{"formula": "NiS1.55Se0.45 (Pa-3, 312 K)", "source": "experimental", "highest zone-centre phonon [cm⁻¹]": 468.5}
{"formula": "BaMnO3 (P63mc, polycrystal, 300 K)", "source": "experimental", "highest zone-centre phonon [cm⁻¹]": 663}
{"formula": "Cs2PtI6 (Fm-3m, powder)", "source": "experimental", "highest zone-centre phonon [cm⁻¹]": 180}
{"formula": "C10H8Br2Fe (P21, powder, 295 K)", "source": "experimental", "highest zone-centre phonon [cm⁻¹]": 3110}
{"formula": "Pb(SeCN)2 (Pnma, 295 K)", "source": "experimental", "highest zone-centre phonon [cm⁻¹]": 2149}
{"formula": "ZrS2 (P-3m1)", "source": "experimental", "highest zone-centre phonon [cm⁻¹]": 335}
{"formula": "Fe2.82Ti0.18O4 (Fd-3m)", "source": "experimental", "highest zone-centre phonon [cm⁻¹]": 670}
{"formula": "BaMnO3 (P63cm, at 10 K, by Raman scattering, on a polycrystal)", "source": "experimental", "highest zone-centre phonon [cm⁻¹]": 661}
{"formula": "HoMnO3 (Pnma, powder)", "source": "experimental", "highest zone-centre phonon [cm⁻¹]": 615}
{"formula": "CrSiTe3 (R-3)", "source": "experimental", "highest zone-centre phonon [cm⁻¹]": 518.4}
{"formula": "AsSe (P21/c)", "source": "experimental", "highest zone-centre phonon [cm⁻¹]": 253}
{"formula": "MoSe2 (P63/mmc, few layer, 2 layers, bilayer, 4 K)", "source": "experimental", "highest zone-centre phonon [cm⁻¹]": 354}
{"formula": "FeSb2 (Pnnm, orthorhombic Pnnm, 295 K)", "source": "experimental", "highest zone-centre phonon [cm⁻¹]": 269.1}
{"formula": "Mg(OH)2 (P-3m1, powder, brucite)", "source": "experimental", "highest zone-centre phonon [cm⁻¹]": 3698}
{"formula": "TaSiAs (P4/nmm, nanostructure)", "source": "experimental", "highest zone-centre phonon [cm⁻¹]": 420}
{"formula": "Li3PO4 (Pmn21, powder)", "source": "experimental", "highest zone-centre phonon [cm⁻¹]": 1093}
{"formula": "LaCl3 (P63/m)", "source": "experimental", "highest zone-centre phonon [cm⁻¹]": 217}
{"formula": "C2H8MgN2O4S2 (P21/c, powder)", "source": "experimental", "highest zone-centre phonon [cm⁻¹]": 3511}
{"formula": "InP (F-43m, zinc blende, 300 K)", "source": "experimental", "highest zone-centre phonon [cm⁻¹]": 305}
{"formula": "Na2WO4 (Fd-3m, ceramic, cubic spinel)", "source": "experimental", "highest zone-centre phonon [cm⁻¹]": 930}
{"formula": "Na3AuSe8 (C2/c, powder)", "source": "experimental", "highest zone-centre phonon [cm⁻¹]": 259}
{"formula": "Bi1.6Sb0.4Te3 (R-3m)", "source": "experimental", "highest zone-centre phonon [cm⁻¹]": 144.1}
{"formula": "Pb0.5Sn0.5Te (Fm-3m, cubic rocksalt, 5 K)", "source": "experimental", "highest zone-centre phonon [cm⁻¹]": 29.04}
{"formula": "Ba3(PO4)2 (R-3m, powder)", "source": "experimental", "highest zone-centre phonon [cm⁻¹]": 1043}
{"formula": "K2PdCl4 (P4/mmm, powder)", "source": "experimental", "highest zone-centre phonon [cm⁻¹]": 332}
{"formula": "FeTiO3 (R-3, ilmenite, 300 K)", "source": "experimental", "highest zone-centre phonon [cm⁻¹]": 681.7}
{"formula": "Dy2O3 (Ia-3, powder)", "source": "experimental", "highest zone-centre phonon [cm⁻¹]": 589}
{"formula": "Pr2CuO4 (I4/mmm, T' structure, body-centred tetragonal, 300 K)", "source": "experimental", "highest zone-centre phonon [cm⁻¹]": 505}
{"formula": "Si3N4 (P63, powder)", "source": "experimental", "highest zone-centre phonon [cm⁻¹]": 1047}
{"formula": "La2MgTiO6 (P21/c, powder)", "source": "experimental", "highest zone-centre phonon [cm⁻¹]": 722.2}
{"formula": "CuS (P63/mmc, film)", "source": "experimental", "highest zone-centre phonon [cm⁻¹]": 475}
{"formula": "Ca2CoTeO6 (P21/c, powder, 295 K)", "source": "experimental", "highest zone-centre phonon [cm⁻¹]": 725}